{"formula": "Si (Fd-3m): Enthalpy of solution of substitutional Au in Si, per mole of Au, as the Arrhenius energy of its equilibrium solubility below 1200 degC in gold-saturated crystals (positive: dissolving costs energy, and solubility rises with temperature)", "source": "measured", "value [kcal/mol]": 40.6}
{"formula": "KHF2 (I4/mcm): Arrhenius activation energy of the a.c. ionic conduction of tetragonal alpha-KHF2 below 196 degC, which the authors tentatively assign to the formation of interstitial protons (H+ interstitials); positive is an energy cost, and formation and migration were not measured separately", "source": "measured", "value [kcal/mol]": 21.7}
{"formula": "Cu (Fm-3m, polycrystal): Activation energy for lattice diffusion of dilute As impurity atoms in Cu, 810-1075 degC, per mole of As (Arrhenius energy of the tracer diffusivity, positive; not a heat of solution)", "source": "measured", "value [kcal/mol]": 42.13}
{"formula": "HBO2 (Pnma, orthorhombic (III) to cubic (I), 298.15 K): HBO2(c,III) -> HBO2(c,I)", "source": "measured", "value [kcal/mol]": -3.63}